Gd2Ti2S2O5
Band-gap energy: 1.88 eV

Sr3MgSi2O8
Band-gap energy: 5.96 eV

Bi2Zr2O7
Band-gap energy: 2.27 eV

Ta2O5
Band-gap energy: 4.0 eV

Cs2O
Band-gap energy: 2.0 eV

Pb2Ge(SeO3)4
Band-gap energy: 4.1 eV